| Material | Band-gap energy (eV) |
|---|---|
| LaRhO3 | 1.6 |
| Rh3Bi14 | 0 |
| CeRhSi3 | 0 |
| URhSi | 0 |